| Compound | Band gap (eV) |
|---|---|
| Ta3Be2 | 0 |
| CeBe13 | 0 |
| HoBi | 0 |
| SrBi2Ta2O9 | 4.0 |